Band-gap energy
- Tl₂TeI₆: 1.47 eV
- TlGaSn₂Se₆: 1.86 eV
- Tl₃VS₄: 1.8 eV
- TlSbSe₂: 0.82 eV
- CdTl₂SnSe₄: 1.39 eV
- TlInTe₂: 0.86 eV